BiSBr's forbidden gap is around 1.88 eV. Another example is BiBr, with a forbidden gap of 0.22 eV.